The gap in SrLa4Ti4O15 amounts to 3.82 eV. Ti5S has a gap of 0 eV. It is a metal. The valence and conduction bands of Sr0.95La0.05TiO3 are separated by approximately 3.02 eV. Li2La2Ti3O10 is a wide-gap material with a gap of approximately 3.64 eV. The gap of Ti3Ir is 0 eV, as it is metallic. Sr0.95Ti0.995Cu0.005O3 is characterized by a gap of 3.3 eV.